For BeS, Eg = 5.5 eV.

RuS2 is known to have a band gap of 1.3 eV.

Ag2S (monoclinic) and Bi2S3 have band gaps of 1.0 and 1.3 eV, respectively.

How wide is the band gap in K2Ag2SnS4? It's 2.66 eV.

PuS is a narrow-gap material whose band gap is 0.24 eV.

How wide is the band gap in C22H22N2O2S2? It's approximately 2.73 eV.

CaS possesses a band gap of 4.4 eV.

For Nd2S3, Eg = 2.65 eV.

The valence and conduction bands of NiS2 are separated by 0.27 eV.